Table 2. Band gap of some solids
Material	Eg (eV)
Zn2PN3	3.7
Zn2In2O5	2.9
CeZn	0
Zn0.95Mg0.05O	3.26
ZnDy2S4	3.1
ZnHg3S2Cl4	2.65